Table 3. Band gap of some solids
Material	E_g (eV)
CLYB (Cs2LiYBr6)	5.7
yttrium indium oxide	3.8
Y3GaS6	2.88
Y3Pd	0
yttrium(III) oxide (Y2O3)	5.6
Y5Ge3	0